The bandgap of Cu1.97Zn0.98Ge0.09Si0.93Se4 is about 2.04 eV. What is the bandgap of Zn0.05Cd0.95S? It is 2.48 eV.